Measured properties

[lab-measured] Gd2CoGa8 (P4/mmm, of the Gd moments, for Gd): direction of the moments = in the basal plane